{"formula": "KNO3 (R3m): Slope dTc/dp of the ferroelectric ordering (Curie) temperature of KNO3, between ferroelectric phase III and paraelectric phase I, under hydrostatic pressure; positive means Tc (398 K at ambient pressure) rises with pressure", "source": "lab-measured", "value [K/GPa]": 220}
{"formula": "GdMgAu (P-62m, polycrystal): change of the Néel temperature with hydrostatic pressure", "source": "lab-measured", "value [K/GPa]": 0.8}
{"formula": "Te2Pd (P-3m1): Approximate slope dTc/dP of the superconducting transition temperature (resistive onset) between 1 and 5.5 GPa; negative means Tc falls with pressure, here from 1.8 K to 0.82 K", "source": "lab-measured", "value [K/GPa]": -0.22}
{"formula": "MnGe (P213, powder): Slope dTN/dP of the helimagnetic ordering (Neel) temperature, about 170 K at ambient pressure, with hydrostatic pressure; negative means TN falls under compression", "source": "lab-measured", "value [K/GPa]": -14}